Gap
- Nb2AlC: 0 eV
- Cr2AlC: 0 eV
- Ta2C: 0 eV
- CeRh3C: 0 eV
- KCdCO3F: 5.11 eV
- C18H14N2O2S2: 2.46 eV
- LiC12: 0 eV
- C5H6ClN3O2: 2.87 eV
- CF0.5: 2.2 eV
- Hg(CNO)2: 4.4 eV